NiAs is a metal (E_g = 0 eV).

NpNiSi2 is metallic, so its bandgap is 0 eV.

MgTi(NiSb)2 is a narrow-gap material whose bandgap is 0.22 eV.

NiSc2 has no bandgap: it is a metal.

What is the bandgap of Ni2B? It has none, as it is a metal.

NiBr2 is a wide-gap material. Its bandgap is 3.5 eV.